What is the band gap of CaAs₃? It is approximately 0.17 eV.

ThAsSe has no band gap: it is a metal.